Some typical values of the band gap are 5.0 eV for Mg2PN3, 0 eV for EuFe2P2, 0 eV for YRu4P12 and 0 eV for SrPd2P2.